HfS1.6Se0.4 is a semiconductor with a band gap of approximately 1.73 eV.

With a band gap of 2.7 eV, ZnS2 is a semiconductor.

Li2CoSnS4 is characterized by a band gap of 2.42 eV.

AgPbSbS3 has a 1.5 eV band gap.

Another example is ZnGa6Pb5S15, with a band gap of 2.32 eV.

It takes about 2.02 eV to lift an electron across the band gap of Ba2As2S5.